Bi2BrIO2
Band gap: 1.86 eV

TlMo6O17
Band gap: 0 eV

LaZnAsO
Band gap: 1.5 eV

Cu2PbO2
Band gap: 1.7 eV